CeMg has no forbidden gap: it is a metal. Ce₄Si₃S₁₂ exhibits a forbidden gap of around 2.38 eV. CePd₂Ga has no forbidden gap: it is a metal. CeTi₂O₆ is a semiconductor with a forbidden gap of about 2.7 eV. CeCu₃Al₂ is a metal ($E_g$ = 0 eV). CeRhAl₄Si₂ is a metallic conductor, and has no forbidden gap. Ce₃In is metallic, so its forbidden gap is 0 eV. CeAl₂ is a metal, with no forbidden gap. CeRu₃Si₂ is a metal ($E_g$ = 0 eV). CaCe₂S₄ is a semiconductor with a forbidden gap of 2.15 eV.